Ag5SbS4 has a 1.6 eV band gap.

The conduction band of Sb4Br2O5 lies 3.4 eV above its valence band.

Take the band gap of Bi(SbTe2)3 to be around 0.17 eV.

Sr(ZnSb)2 possesses a band gap of 0.27 eV.

K2SbF2Cl3 exhibits a band gap of 4.01 eV.

It takes around 0.4 eV to lift an electron across the band gap of zinc tin antimonide (ZnSnSb2).

RbSb has a band gap of 0.88 eV.

Nb5Sb4 is metallic, so its band gap is 0 eV.

What is the band gap of InSb2Se4Br? It is about 1.35 eV.

Ba2ScSbO6 is characterized by a band gap of 4.2 eV.